EuO (Fm-3m, rocksalt) by measurement -> electron affinity 1.7 eV
C22H14 (P-1, film, 10 nm, (001) face) by measurement -> electron affinity 2.4 eV
SrSe (Fm-3m) by measurement -> electron affinity 1.8 eV
GaN (P63mc, surface, (0001) face, wurtzite) by measurement -> electron affinity 2.9 eV
Xe (Fm-3m, film) by measurement -> electron affinity 0.5 eV